LaBiFe2O6 exhibits a band gap of 2.17 eV. LaC2 is metallic, so its band gap is 0 eV. LaH2 is a metal ($E_g$ = 0 eV). The accepted value for the band gap of NaLa(WO4)2 is approximately 4.07 eV. Going from KLaGeS4 to La3TaO7, the band gap rises from 3.4 eV to 4.6 eV. La2O3 possesses a band gap of approximately 6.0 eV. Take the band gap of ZnLa2Se4 to be 1.86 eV. LaFe4Sb12 is a metal, with no band gap. LaFe4As12 is a metal, with no band gap.